The valence and conduction bands of Cs3Sb2Br9 are separated by around 2.36 eV.

Cs2AgF4 has a 2.2 eV bandgap.

The bandgap of FeCr2O4 is 2.5 eV.

The bandgap of SrCr2As2 is 0 eV, as it is metallic.